Reported measurements

composition, source, elastic constant C33 [GPa]
KClO4 (Pnma), measured, 37
"ZnP2 (P43212, by ultrasound, on a single crystal)", measured, 116
"ZrSiO4 (I41/amd, 295 K)", measured, 491
Sb (R-3m), measured, 44
"KNO3 (Pnma, by ultrasonic pulse echo, on a single crystal)", measured, 30
"WSe2 (P63/mmc, few layer, 2H, 300 K)", measured, 52
MoPbO4 (I41/a), measured, 92
"Co (P63/mmc, 300 K)", measured, 358
Mg (P63/mmc), measured, 62
"Ge3Pb5O11 (P3, 298 K)", measured, 94
Ca(HO)2 (P-3m1), measured, 34
MoPbO4 (I41/a), measured, 95